LuPO4 is known to have a band gap of 8.27 eV.

For Al0.44In0.56P, E_g = 2.33 eV.

Another example is Eu3InP3, with a band gap of 0.5 eV.

Mo3P is a metallic conductor, and has no band gap.

The valence and conduction bands of PdP2 are separated by 0.65 eV.

InAs0.66P0.34 is known to have a band gap of 0.7 eV.